When Fe3Sn (P63/mmc) is measured, the unit cell is a = 5.447 Å, c = 4.352 Å, 13.98 Å³ per atom.
Researchers measured Sr5Si1.25Sn1.75 (I4/mcm, 293 K) and found that its unit cell is a = 8.372 Å, c = 16.073 Å.
When Ba0.4Sr0.6MoO4 (I41/a) is measured, the unit cell is a = 5.47 Å.
Researchers measured ReH16C6Br6N4O4 (P-1, 120 K) and found that its unit cell is 13.01 Å³ per atom.
Researchers measured BaPdSi3 (I4mm, powder) and found that its unit cell is a = 4.396 Å.
Researchers measured LaTiO3 (Pnma, powder, 293 K) and found that its unit cell is c = 5.634 Å.
Researchers measured BaNd2ZnS5 (I4/mcm) and found that its unit cell is a = 7.839 Å, c = 13.613 Å, 23.24 Å³ per atom.
When Fe3O4 (Fd-3m) is measured, the unit cell is a = 8.39 Å.
Researchers measured Nd3Co13B2 (P6/mmm) and found that its unit cell is a = 5.072 Å, c = 10.784 Å.
Researchers measured CSeN (P212121, 125 K) and found that its unit cell is a = 5.045 Å, b = 6.46 Å, c = 15.589 Å, 21.17 Å³ per atom.
When Ti9O17 (P-1) is measured, the unit cell is b = 7.142 Å.
Researchers measured CoCrFeMnNi (Fm-3m, fcc random solid solution) and found that its unit cell is a = 3.589 Å.
When BaHo2Te4 (Pnma, 153 K) is measured, the unit cell is a = 13.621 Å, b = 4.432 Å, c = 16.096 Å.
Researchers measured K2PAu (Cmcm) and found that its unit cell is a = 9.787 Å, b = 7.395 Å, c = 6.168 Å, 27.90 Å³ per atom.
Researchers measured Sc2MnB2Rh5 (P4/mbm) and found that its unit cell is a = 9.371 Å, c = 3.059 Å, 13.43 Å³ per atom.
Researchers measured NaTiSi2O6 (C2/c, 298 K) and found that its unit cell is 10.95 Å³ per atom.
When HgC5NH3I2Cl2 (C2/c, 110 K) is measured, the unit cell is 19.44 Å³ per atom.
Researchers measured CaB2HF9 (P-1, triclinic, 150 K) and found that its unit cell is a = 5.183 Å, b = 6.541 Å, c = 9.787 Å.
When MnCN2 (R-3m, 293 K) is measured, the unit cell is a = 3.358 Å, c = 14.347 Å.
When TiRu (Pm-3m) is measured, the unit cell is a = 3.067 Å, 14.42 Å³ per atom.
Researchers measured Sc3InN (Pm-3m, powder) and found that its unit cell is a = 4.45 Å.
When Ti2.96Al0.98Si0.06 (P63/mmc) is measured, the unit cell is a = 5.77 Å, c = 4.646 Å.
When MgTi0.99Sn0.01O3 (R-3) is measured, the unit cell is a = 5.05 Å, c = 13.9 Å.
When MgSO4 (Cmcm, 300 K) is measured, the unit cell is a = 5.175 Å, b = 7.876 Å, c = 6.495 Å, 11.03 Å³ per atom.